Table 8. Bandgap of some solids
Material	Eg (eV)
strontium nickel tungstate	3.17
La₃GaS₅O	2.3
antimony tetroxide (SbO₂)	3.26
Ba₂Sb₂O₂S₃	2.78
Ba₃Y₄O₉	5.59
CsAl0.33W1.67O6	3.5
RbNdTa₂O₇	4.54
Li₂TiTeO₆	3.67
sodium indate (NaInO₂)	3.9
neodymium sesquioxide	4.6